La₂Rh₃Ge₅ is a metal (Eg = 0 eV). The band gap of ZnGeGaN₃ is about 3.03 eV. Cu₂GeS₃ has a band gap of approximately 1.59 eV. GdTe is a metallic conductor, and has no band gap.